What is the band gap of Pd1.5Te2? It has none, as it is a metal.

P2Pd3S8 has a 2.12 eV band gap.